Another example is Sr₂SnO₄, with a gap of 4.6 eV. The gap in Sr₂NiWO₆ amounts to about 3.17 eV. SrCdSnSe₄ possesses a gap of around 1.54 eV. The accepted value for the gap of Sr1.31Pb0.69GeSe4 is around 1.65 eV. For Sr₃GeOSe₄, the gap is 3.52 eV. Ba0.35Sr0.65Si2 possesses a gap of 1.15 eV. How wide is the gap in Sr₂ZnGe₂OS₆? It's about 3.3 eV. $E_g$(SrBiClO₂) = 3.5 eV. SrNi₂Ge₂ is a metal, with no gap. The gap in Sr₃SbN amounts to 1.15 eV.